Band gap
- NH4Be2BO3F2: 8.12 eV
- CuBS2: 3.61 eV
- GdAl3(BO3)4: 7.08 eV
- YB2: 0 eV
- B6Si: 0.5 eV
- Ba2Ca(BO2)6: 6.97 eV